The bandgap in LuFe2O4 amounts to approximately 0.5 eV.

LuPd2Sn is a metal, with no bandgap.

LuNiBC is a metal (Eg = 0 eV).

Lu2O3 exhibits a bandgap of 5.5 eV.